For Ir6In32S21, Eg = 1.48 eV.

The accepted value for the band gap of IrSe2 is 1.0 eV.